Reported measurements

As measured, La0.7Sr0.3TiO3 (Pnma) is found to have a unit cell of c = 5.58 Å.
Cd0.971Al0.029O (Fm-3m, film) was studied experimentally, and its unit cell equals a = 4.7 Å.
C6H4O (C2, 296 K) was studied experimentally, and its unit cell equals 9.7 Å³ per atom.
As measured, KEuGeS4 (P21, 167 K) is found to have a unit cell of 25.3 Å³ per atom.
ZnH6C4N3Cl (P21/c, 293 K) was studied experimentally, and its unit cell equals 11.4 Å³ per atom.
As measured, C3H7O4N2S (Cc, 150 K) is found to have a unit cell of 8.6 Å³ per atom.
Ce3Cu4P4O2 (I4/mmm) was studied experimentally, and its unit cell equals a = 3.98 Å, c = 26.57 Å.
Ca2P2S6 (P21/c) was studied experimentally, and its unit cell equals a = 6.53 Å, b = 7.28 Å, c = 11.1 Å.
CuC5ON6H5 (P21/c, 298 K) was studied experimentally, and its unit cell equals 10.9 Å³ per atom.
Ca3WO6 (P21/c) was studied experimentally, and its unit cell equals 12.9 Å³ per atom.
As measured, LaS1.86Se0.14 (Pnma) is found to have a unit cell of a = 8.15 Å, b = 16.38 Å, c = 4.14 Å.
As measured, FePS2Se (C2/m) is found to have a unit cell of c = 6.84 Å.
As measured, TiAlCo2 (Fm-3m, powder) is found to have a unit cell of a = 5.85 Å.
As measured, H10C6O3 (P32, 180 K) is found to have a unit cell of a = 9.83 Å, c = 5.99 Å, 8.8 Å³ per atom.
As measured, Co2Ni2Nb2O9 (Pbcn, powder, orthorhombic Ni4Nb2O9 type, Pbcn setting, 300 K) is found to have a unit cell of a = 8.81 Å, b = 5.11 Å, c = 14.32 Å.
As measured, Nd2MgTiO6 (P21/c, powder, 295 K) is found to have a unit cell of a = 5.46 Å.
Ga4Bi2O9 (Pbam) was studied experimentally, and its unit cell equals a = 7.93 Å, b = 8.31 Å, c = 5.92 Å, 13.0 Å³ per atom.
NaH6CN2ClO2 (Pmn21, 117 K) was studied experimentally, and its unit cell equals a = 17.3 Å, b = 6.44 Å, c = 5.17 Å, 11.1 Å³ per atom.
MgCdAg2 (Fm-3m) was studied experimentally, and its unit cell equals a = 6.64 Å, 18.3 Å³ per atom.
Ta3I7 (Cmce) was studied experimentally, and its unit cell equals a = 15 Å, b = 14.45 Å, c = 12.51 Å, 33.9 Å³ per atom.
H6C4S3 (P21/c, 150 K) was studied experimentally, and its unit cell equals 12.3 Å³ per atom.
C7H5F8O2Sb (P-1, 123 K) was studied experimentally, and its unit cell equals 12.2 Å³ per atom.
YbV4O8 (P21/c, 150 K) was studied experimentally, and its unit cell equals 10.6 Å³ per atom.
Zn0.4858Cd0.5142S (P63mc) was studied experimentally, and its unit cell equals a = 3.98 Å, c = 6.49 Å.